formula	value (experimental) [dyn/cm]
Ag (Fm-3m): Surface free energy (surface tension) of solid silver, averaged over crystal faces and over 875 to 932 °C, in purified helium; positive is the cost of making surface (1 dyn/cm = 1 mJ/m2, uncertainty 90)	1140